{"formula": "LiC6N4 (P2/c, 16 K)", "source": "lab-measured", "unit cell": "15.17 Å³ per atom"}